- MnTe (P63/mmc, polycrystal, 10 K): Magnon (spin-wave) gap opened at the zone centre of MnTe by a nominal 5% Li, at 10 K, from an error-function fit to the edge; the lowest magnon of undoped MnTe is ungapped: value (lab-measured) 7.5 meV
- SnO (P4/nmm, film): Apparent thermal activation energy of holes from the native acceptor in SnO, assigned to Sn vacancies (positive = level above the valence band maximum), at a room-temperature Hall hole density of 2.3e18 cm-3; an Arrhenius slope, which is half the ionisation energy if uncompensated and is lowered by acceptor-band formation: value (lab-measured) 40 meV
- SiC (R3m, 15-layer polytype, 77 K): Ga acceptor ionization energy (level above the valence-band top) in 15R-SiC, for the middle one of the three cubic-like Si sites; dilute Ga, about 1e18 cm-3; +/-7 meV: value (lab-measured) 311 meV
- GaSb (F-43m, 295 K): Decrease of the band gap at 295 K, relative to pure GaSb (720 meV), when 1.52% of the Sb atoms are replaced by N (approximate; positive means the gap narrows): value (lab-measured) 320 meV
- TiSe2 (P-3m1, powder): Activation energy (+/- 28 meV) for quasi-two-dimensional diffusion of intercalated (interstitial) Li in TiSe2, at 0.25 Li per formula unit and above 300 K. Positive means a barrier to Li hopping. It is a migration energy, not an insertion energy: value (lab-measured) 501 meV
- GaAs (F-43m): Height above the valence-band maximum of the second (-/2-) level of the double acceptor attributed to the Ga-on-As antisite (positive = above the edge); the attribution is not certain, and other work assigns it to boron on As: value (lab-measured) 203 meV
- NiS2 (Pa-3, 295 K): Activation energy of the resistivity near room temperature in NiS1.53Se0.47, down from 80 meV in pure NiS2 (consistent with a hopping energy; not a band gap): value (lab-measured) 50 meV
- BN (P63/mmc, film, 2 layers, 4.2 K): Approximate decrease in the electronic band gap of h-BN on going from one layer to two layers, both on graphite, the second layer twisted by about 4 degrees (monolayer gap minus bilayer gap; positive means the bilayer's gap is smaller): value (lab-measured) 400 meV